For zinc tin diarsenide (ZnSnAs₂), $E_g$ = 0.7 eV. Silver(I) arsenate is known to have a band gap of 1.55 eV. The conduction band of GaP0.2As0.8 lies 1.65 eV above its valence band. AgAsS₂'s band gap is 2.08 eV.